Band gap
- Pb2V3Se5O18: 3.14 eV
- NaHfCuSe3: 1.3 eV
- PbTe0.5Se0.35S0.15: 0.33 eV
- PbTe0.55Se0.35S0.1: 0.32 eV